Some typical values of the band gap are 3.04 eV for Cu2SrSiS4 and 1.59 eV for copper germanium sulphide.